Forbidden gap
- AgHgAsS3: 1.9 eV
- AgCrO2: 1.68 eV
- Ag2Te: 0.06 eV
- AgBiTe2: 0.3 eV